Values from experiment

Measurements on C12H14O16Zn3 (P-1, 298 K) yield a unit cell of 9.74 Å³ per atom.

Measurements on BaSm2ZnO5 (Pnma, powder, orthorhombic green phase (BaY2CuO5 type), (Pbnm setting) yield a unit cell of a = 7.204 Å, b = 12.588 Å, c = 5.812 Å.